AgTlSe2
Band-gap energy: 0.72 eV

InMo6Se8
Band-gap energy: 0 eV

FeSe2
Band-gap energy: 0.9 eV

InSe
Band-gap energy: 1.25 eV

Sn3Se5S
Band-gap energy: 1.41 eV

Tl2Sn(AsSe3)2
Band-gap energy: 1.08 eV

Li2CdGeSe4
Band-gap energy: 2.5 eV

In2FeS3.6Se0.4
Band-gap energy: 1.33 eV

MnSe
Band-gap energy: 2.5 eV

BaHgGeSe4
Band-gap energy: 2.49 eV